Ba3Sn0.87Bi2.13Se8 possesses a band gap of around 0.79 eV. For GdMo₆Se₈, the band gap is zero. For Li₂BaGeSe₄, Eg = 2.4 eV. Eg(Ba(CuSe)₂) = 1.63 eV. The band gap of GaV₄Se₈ is 0.17 eV. CuLa₃GeSe₇ (Eg = 2.0 eV) is a semiconductor.